LaPt2Ge2 is metallic, so its band gap is 0 eV.

Cesium chloroplatinate is a semiconductor with a band gap of approximately 2.16 eV.

Take the band gap of praseodymium scandate to be about 4.74 eV.

PrNi5 has a band gap of 0 eV. It is a metal.

PrSF is a semiconductor whose band gap is 2.6 eV.

The band gap of PrOs4As12 is 0 eV, as it is metallic.

Praseodymium orthovanadate (PrVO4) (Eg = 3.06 eV) is a wide-gap material.

Pr2TeO6 possesses a band gap of 3.7 eV.

The band gap in Pr3WO6Cl3 amounts to around 3.34 eV.

Eg(Lu0.5Pr0.5VO4) = 3.21 eV.